lead bismuth niobate
Band gap: 2.88 eV

Pb3.0SBr1.2I2.8
Band gap: 2.26 eV